The bandgap of Pr2Ru2O7 is 0.25 eV.

Pr2TeO6's bandgap is 3.7 eV.